How wide is the bandgap in CuTa2O6? It's 2.4 eV.

TaSb2 is a metal, with no bandgap.

For K7TaAs4, the bandgap is 1.8 eV.

What is the bandgap of La3TaO7? It is 4.6 eV.

Ta2N is a metallic conductor, and has no bandgap.

PtTa has a bandgap of 0 eV. It is a metal.